Experiments find that Sr0.9955Pr0.003Ti0.8Zr0.2O3 (Pm-3m) has a unit cell of a = 3.93 Å. Experiments find that AgBiTe2 (P-3m1) has a unit cell of a = 4.468 Å, c = 20.75 Å, 29.89 Å³ per atom. Experiment gives ErAl2Ge2 (P-3m1, powder, trigonal CaAl2Si2-type, 300 K) a unit cell of a = 4.18 Å, c = 6.654 Å. Experiment gives C5H9NO6S (P-1, 100 K) a unit cell of a = 5.655 Å, b = 8.87 Å, c = 9.734 Å. Experiments find that Nd3Sn13Rh4 (Pm-3n) has a unit cell of a = 9.675 Å, 22.64 Å³ per atom. Experiment gives CH (P-4n2, 35 K) a unit cell of a = 7.676 Å, c = 9.197 Å, 8.47 Å³ per atom. Experiment gives Pr2Pt3Si5 (Ibam, powder, U2Co3Si5-type orthorhombic, 300 K) a unit cell of a = 9.943 Å, b = 11.596 Å, c = 6.05 Å. Experiments find that LaPO4 (P21/c) has a unit cell of 12.74 Å³ per atom.